The forbidden gap is 3.54 eV in CaMg2AlN3, against 0.24 eV in Mg3Sb1.1Bi0.9.